Experimental results

Researchers measured Lu2V2O7 (Fd-3m, by low-field magnetisation measurements, on a polycrystal) and found that its Curie temperature is 72 K. When PrCo9Si4 (I4/mcm, roughly, of the Co moments, by magnetisation, heat capacity and resistivity, on a polycrystal, for Co) is measured, the Curie temperature is 24 K. When Gd2Ni7 (R-3m, in a sample that was 37% the hexagonal polytype, from the magnetisation at 0.1 T, on a polycrystal) is measured, the Curie temperature is 117 K.